What is the band gap of La2Se3? It is 2.3 eV.

La2Ni2In is a metal, with no band gap.

LaTa3O9 exhibits a band gap of about 3.87 eV.

Take the band gap of LaMg6Ga6S16 to be approximately 3.0 eV.